Reported measurements

formula & method & formation enthalpy [kJ/mol] \\
\hline
MoF5 (C2/m) & experiment & -1387 \\
InSb (F-43m, 298 K) & experiment & -34.1 \\
ScAg (Pm-3m) & experiment & -52.5 \\
KO3 (I4/mcm, at 298.16 K) & experiment & -260 \\
Hg2SO4 (P2/c, 298.15 K) & experiment & -740 \\
PdS (P42/m, 298 K) & experiment & -75 \\
SnF2 (C2/c, at 298 K, by solution calorimetry) & experiment & -672.1 \\
YZn3 (Pnma, powder, 298 K) & experiment & -158.2 \\
CoZr (Pm-3m, 298 K) & experiment & -71.6 \\
Na2O (Fm-3m, 298.15 K) & experiment & -414.8 \\
AlN (P63mc) & experiment & -311.1 \\
Ca2Si (Pnma, powder, 298 K) & experiment & -168 \\
Li2SiO3 (Cmc21, 298 K) & experiment & -1649 \\
CaMg(CO3)2 (R-3, powder, 298.15 K) & experiment & -2324 \\
B4.222C (R-3m, 298 K) & experiment & -71.5 \\
UN (Fm-3m, give or take 0.061, by oxide melt solution calorimetry) & experiment & -288.9 \\